Values from experiment

When Sr2CoO2Cu1.98S2 (I4/mmm, 298 K) is measured, the unit cell is a = 3.991 Å, c = 17.716 Å.